PbVO2(SeO3)F
Gap: 2.69 eV

Na6Pb3(PS4)4
Gap: 2.7 eV

Pb3MgNb2O9
Gap: 3.41 eV

CsPb2Br5
Gap: 3.4 eV

PbFe0.5Nb0.5O3
Gap: 2.67 eV

Pb9Sb22S42
Gap: 1.48 eV